As measured, GaN (P63mc, at 295 K) is found to have a temperature slope of the gap of -0.42 meV/K.